CuRh₂S₄
Band gap: 0 eV

C₁₆H₂₄Br₂Cl₂CuN₂
Band gap: 2.09 eV

Sr₂GaO₃CuSe
Band gap: 1.86 eV

CuBS₂
Band gap: 3.61 eV